GaFeO₃ has a band gap of about 2.7 eV.

Another example is calcium thiogallate (CaGa₂S₄), with a band gap of 4.2 eV.

Gallium(III) arsenide possesses a band gap of around 1.42 eV.

UGa₂ has no band gap: it is a metal.

Going from mercury thiogallate to Ga1.4In0.6O3, the band gap rises from 2.84 eV to 3.98 eV.

Consider Al0.2Ga0.8Sb, which has a band gap of 0.94 eV.

Gallium phosphide possesses a band gap of about 2.26 eV.

Ba₄Ga₄SnSe₁₂ is characterized by a band gap of about 2.16 eV.

The valence and conduction bands of Cu0.675Ga0.62Ge0.365S2 are separated by approximately 2.24 eV.